Some typical values of the bandgap are 2.0 eV for K2Ag2GeSe4 and 1.7 eV for Lu2EuSe4.